{"formula": "Al (Fm-3m, surface, (111) face, fcc)", "source": "lab-measured", "work function [eV]": 4.2}
{"formula": "SrTi0.99Nb0.01O3 (Pm-3m, surface, (100) face, cubic perovskite)", "source": "lab-measured", "work function [eV]": 4.2}
{"formula": "CeB6 (Pm-3m, (111) face)", "source": "lab-measured", "work function [eV]": 2.7}
{"formula": "Ni (Fm-3m, film, 295 K)", "source": "lab-measured", "work function [eV]": 5.2}
{"formula": "MoS2 (P63/mmc, monolayer, single layer on graphite)", "source": "lab-measured", "work function [eV]": 4.6}
{"formula": "Ag (Fm-3m, (111) face)", "source": "lab-measured", "work function [eV]": 4.5}
{"formula": "Rh (Fm-3m, surface, (111) face, fcc)", "source": "lab-measured", "work function [eV]": 5.4}
{"formula": "Pd (Fm-3m, film)", "source": "lab-measured", "work function [eV]": 5.1}
{"formula": "C (P63/mmc, monolayer, single-layer graphene)", "source": "lab-measured", "work function [eV]": 4.6}
{"formula": "MoSe2 (P63/mmc, monolayer, hexagonal monolayer, 300 K)", "source": "lab-measured", "work function [eV]": 4.3}
{"formula": "Cu (Fm-3m, (110) face)", "source": "lab-measured", "work function [eV]": 4.5}
{"formula": "Na (Im-3m)", "source": "lab-measured", "work function [eV]": 2.5}
{"formula": "Co (Fm-3m, film, (001) face)", "source": "lab-measured", "work function [eV]": 4.7}
{"formula": "SnSe2 (P-3m1, film, (001) face, 1T (CdI2-type))", "source": "lab-measured", "work function [eV]": 5.3}
{"formula": "SrTi0.99Nb0.01O3 (Pm-3m, surface, (110) face, cubic perovskite)", "source": "lab-measured", "work function [eV]": 4.1}
{"formula": "Bi2Se3 (R-3m, surface, (001) face, 300 K)", "source": "lab-measured", "work function [eV]": 5.6}
{"formula": "Rh (Fm-3m, (100) face)", "source": "lab-measured", "work function [eV]": 5.1}
{"formula": "Gd (P63/mmc)", "source": "lab-measured", "work function [eV]": 3.1}
{"formula": "La (P63/mmc, surface)", "source": "lab-measured", "work function [eV]": 3.5}
{"formula": "ZrSe2 (P-3m1, (001) face)", "source": "lab-measured", "work function [eV]": 5.2}
{"formula": "Bi2Te3 (R-3m, ceramic, rhombohedral)", "source": "lab-measured", "work function [eV]": 5}